{"formula": "BaSc3AgS6 (Pnma)", "source": "experimental", "unit cell": "a = 16.154 Å, b = 11.108 Å, c = 10.914 Å, 22.25 Å³ per atom"}
{"formula": "ZrSiO4 (I41/amd)", "source": "experimental", "unit cell": "a = 6.61 Å, c = 5.986 Å, 10.90 Å³ per atom"}
{"formula": "Ba3Al2Sn2 (Immm)", "source": "experimental", "unit cell": "a = 4.594 Å, b = 5.23 Å, c = 20.634 Å, 35.41 Å³ per atom"}
{"formula": "Cd3As2 (I41/acd, 100 K)", "source": "experimental", "unit cell": "a = 12.633 Å, c = 25.427 Å, 25.36 Å³ per atom"}
{"formula": "Sb (R-3m)", "source": "experimental", "unit cell": "a = 4.337 Å, c = 11.105 Å, 30.14 Å³ per atom"}
{"formula": "Sr3BeB6O13 (Pnma, 293 K)", "source": "experimental", "unit cell": "a = 12.775 Å, b = 10.029 Å, c = 8.045 Å, 11.20 Å³ per atom"}
{"formula": "RuO2 (P42/mnm)", "source": "experimental", "unit cell": "a = 4.497 Å, c = 3.105 Å, 10.46 Å³ per atom"}
{"formula": "InSbS3 (Pnma)", "source": "experimental", "unit cell": "a = 9.3 Å, b = 3.816 Å, c = 13.348 Å"}
{"formula": "CaMnGe (P4/nmm, powder, 300 K)", "source": "experimental", "unit cell": "c = 7.23 Å"}
{"formula": "Ir0.23Re0.77 (P63/mmc)", "source": "experimental", "unit cell": "a = 2.759 Å, c = 4.4 Å"}
{"formula": "PdHg (P4/mmm, powder, 296 K)", "source": "experimental", "unit cell": "a = 3.027 Å, c = 3.697 Å"}
{"formula": "Nd2O2S (P-3m1, powder)", "source": "experimental", "unit cell": "a = 3.946 Å, c = 6.788 Å"}
{"formula": "Na3SbO4 (P2/c)", "source": "experimental", "unit cell": "a = 5.795 Å, b = 6.595 Å, c = 5.418 Å"}
{"formula": "Na2CaMgP2O8 (P-3m1)", "source": "experimental", "unit cell": "a = 5.309 Å, c = 7.237 Å, 12.62 Å³ per atom"}
{"formula": "ThIn3 (Pm-3m)", "source": "experimental", "unit cell": "a = 4.96 Å, 30.51 Å³ per atom"}
{"formula": "H5CNCl (P21/c, 100 K)", "source": "experimental", "unit cell": "9.33 Å³ per atom"}
{"formula": "Li2O (Fm-3m)", "source": "experimental", "unit cell": "a = 4.623 Å, 8.23 Å³ per atom"}
{"formula": "Mn7BiO12 (Cm, 295 K)", "source": "experimental", "unit cell": "c = 7.518 Å"}
{"formula": "C10H10Cl10Cu3N2 (P-1, 150 K)", "source": "experimental", "unit cell": "14.90 Å³ per atom"}
{"formula": "Ni3In2S2 (R-3m, shandite, hexagonal setting, 300 K)", "source": "experimental", "unit cell": "a = 5.37 Å, c = 13.53 Å"}
{"formula": "TbMgNiCo3 (F-43m, 295 K)", "source": "experimental", "unit cell": "a = 7.073 Å"}
{"formula": "ThHg3 (P63/mmc)", "source": "experimental", "unit cell": "a = 6.716 Å, c = 4.902 Å, 23.94 Å³ per atom"}
{"formula": "CsCd0.97Bi0.03Br3 (P63/mmc, doped, hexagonal perovskite)", "source": "experimental", "unit cell": "a = 7.675 Å, c = 6.722 Å"}
{"formula": "V3Sn (Pm-3n)", "source": "experimental", "unit cell": "a = 4.931 Å, 14.99 Å³ per atom"}
{"formula": "CeMgGa (P-62m)", "source": "experimental", "unit cell": "a = 7.527 Å, c = 4.548 Å, 24.79 Å³ per atom"}
{"formula": "ScRu (Pm-3m)", "source": "experimental", "unit cell": "a = 3.203 Å, 16.43 Å³ per atom"}
{"formula": "LiLuS2 (R-3m)", "source": "experimental", "unit cell": "a = 3.813 Å, c = 18.41 Å"}
{"formula": "SmRhIn2 (Cmcm, polycrystal)", "source": "experimental", "unit cell": "b = 10.093 Å"}
{"formula": "C26H12N4S2 (P-1)", "source": "experimental", "unit cell": "a = 7.193 Å, b = 8.004 Å, c = 9.018 Å"}
{"formula": "TmNi4B (P6/mmm)", "source": "experimental", "unit cell": "a = 4.96 Å, c = 6.917 Å, 12.28 Å³ per atom"}
{"formula": "SrCu4As2 (R-3m)", "source": "experimental", "unit cell": "a = 4.203 Å, c = 23.452 Å, 17.08 Å³ per atom"}
{"formula": "BaFe0.5Ta0.5O3 (Pm-3m, ceramic, cubic perovskite)", "source": "experimental", "unit cell": "a = 4.056 Å"}